Consider Zn4In2S7, which has a band gap of about 2.79 eV. Another example is LaS0.813Se0.187F, with a band gap of around 2.53 eV. The valence and conduction bands of Tl4SiS4 are separated by 2.2 eV. E_g(Ag2BaSiS4) = 2.2 eV. Silver antimony disulfide (AgSbS2) is a semiconductor whose band gap is approximately 1.72 eV. Consider Er3GaS6, which has a band gap of 3.08 eV.